The accepted value for the band gap of Cs₂Hg₃S₄ is about 2.81 eV. MnHg has no band gap: it is a metal. AgHgPS₄ possesses a band gap of 2.63 eV. Quicksilver is a metal ($E_g$ = 0 eV). The accepted value for the band gap of SrHgSnS₄ is about 2.72 eV. The band gap of Cd₂Hg₂Br₂S₂ is 2.41 eV.